EuFe2P2 is a metal ($E_g$ = 0 eV).

Mo4P3 is a metal ($E_g$ = 0 eV).

P (black) is a narrow-gap material whose gap is around 0.3 eV.

Cd2P3Cl has a 1.87 eV gap.